| Compound | Band gap (eV) |
|---|---|
| FePS | 0.25 |
| AgHgPS4 | 2.63 |
| RhP2 | 1.0 |
| LiMgP | 2.43 |
| ThPS | 0 |
| EuCo2P2 | 0 |